{"formula": "ThNi (Pnma)", "source": "experimental", "unit cell": "a = 14.146 Å, b = 4.286 Å, c = 5.702 Å, 21.61 Å³ per atom"}
{"formula": "ErSF (P4/nmm, 293 K)", "source": "experimental", "unit cell": "a = 3.746 Å, c = 6.813 Å"}
{"formula": "Ba3Ta2Zn0.75Cd0.25O9 (P-3m1)", "source": "experimental", "unit cell": "a = 5.802 Å, c = 7.109 Å"}
{"formula": "C8H5O2S5 (P-1, 110 K)", "source": "experimental", "unit cell": "13.41 Å³ per atom"}
{"formula": "Mg0.9Ni0.1O (Fm-3m, rock salt solid solution)", "source": "experimental", "unit cell": "a = 4.214 Å"}
{"formula": "Hg3Te3SO12 (P-1, 291 K)", "source": "experimental", "unit cell": "15.48 Å³ per atom"}
{"formula": "AgTmMo2O8 (I-4)", "source": "experimental", "unit cell": "a = 5.195 Å, c = 11.394 Å"}
{"formula": "YNi2B2C (I4/mmm, body-centred tetragonal)", "source": "experimental", "unit cell": "c = 10.53 Å"}
{"formula": "SnBi2Te4 (R-3m, GeAs2Te4 structure type, septuple layers, 300 K)", "source": "experimental", "unit cell": "a = 4.394 Å, c = 41.604 Å"}
{"formula": "C8H2O8Os3S2 (C2/c)", "source": "experimental", "unit cell": "16.31 Å³ per atom"}
{"formula": "Sm2CuO4 (I4/mmm, powder, 295 K)", "source": "experimental", "unit cell": "a = 3.915 Å, c = 11.972 Å"}
{"formula": "SnS0.4Se1.6 (P-3m1, CdI2-type layered)", "source": "experimental", "unit cell": "c = 6.08 Å"}
{"formula": "LiLaP4O12 (C2/c, 298 K)", "source": "experimental", "unit cell": "12.50 Å³ per atom"}
{"formula": "NaPH5C2SN3O4 (P-1)", "source": "experimental", "unit cell": "12.25 Å³ per atom"}
{"formula": "Zr9Pt11 (I4/m)", "source": "experimental", "unit cell": "a = 10.297 Å, c = 6.888 Å, 18.26 Å³ per atom"}
{"formula": "ZnSnAsP (I-42d)", "source": "experimental", "unit cell": "a = 5.766 Å, c = 11.511 Å"}
{"formula": "InSb (Immm)", "source": "experimental", "unit cell": "a = 3.18 Å"}
{"formula": "Sc3.15Y0.85Al12 (Pm-3m)", "source": "experimental", "unit cell": "a = 4.138 Å"}
{"formula": "ZnCu2GeTe4 (I-42m, powder)", "source": "experimental", "unit cell": "a = 5.95 Å, c = 11.89 Å"}
{"formula": "FeCu3S4 (I-42m, powder)", "source": "experimental", "unit cell": "a = 5.26 Å, c = 10.46 Å"}
{"formula": "Te2I (Pnma)", "source": "experimental", "unit cell": "a = 15.295 Å, b = 4.123 Å, c = 13.694 Å, 35.98 Å³ per atom"}
{"formula": "Fe3.04Pd4.96 (P4/mmm)", "source": "experimental", "unit cell": "c = 3.706 Å"}
{"formula": "C10H10F6IN2P (C2/m, 100 K)", "source": "experimental", "unit cell": "12.15 Å³ per atom"}
{"formula": "Pr3Fe5O12 (Ia-3d, 298 K)", "source": "experimental", "unit cell": "a = 12.63 Å, 12.59 Å³ per atom"}
{"formula": "Ba2CuTe0.7W0.3O6 (C2/m, monoclinic hexagonal-perovskite derivative, 300 K)", "source": "experimental", "unit cell": "a = 10.212 Å, b = 5.717 Å, c = 10.087 Å"}
{"formula": "Cu0.93Ag0.07I (F-43m)", "source": "experimental", "unit cell": "a = 6.09 Å"}
{"formula": "C10HgMn2O10 (P-1)", "source": "experimental", "unit cell": "b = 6.33 Å"}
{"formula": "NdMg2Ni9 (R-3m)", "source": "experimental", "unit cell": "a = 4.896 Å, c = 23.842 Å"}
{"formula": "Eu0.882Ba0.118O (Fm-3m, rock salt)", "source": "experimental", "unit cell": "a = 5.19 Å"}
{"formula": "H7C6N2Cl (P21/c, 173 K)", "source": "experimental", "unit cell": "10.28 Å³ per atom"}
{"formula": "Co2C (Pnnm, powder)", "source": "experimental", "unit cell": "b = 4.368 Å"}
{"formula": "Ba2CoGe2O7 (P-421m, tetragonal, isostructural to Ba2CuGe2O7, 10 K)", "source": "experimental", "unit cell": "a = 8.41 Å, c = 5.537 Å"}